{"formula": "TbNi4Si (Cmmm, fitted from 90 to 300 K, from a Curie–Weiss fit, on a polycrystal)", "source": "experimental", "effective paramagnetic moment [μB]": 9.86}